For CsCdSmSe₃, the energy gap is approximately 2.47 eV.

Going from Ba(CuSe)₂ to Cs₆Sn₂Se₄(PSe₅)₂, the energy gap rises from 1.63 eV to 2.09 eV.

SrCdSnSe₄ is characterized by an energy gap of 1.54 eV.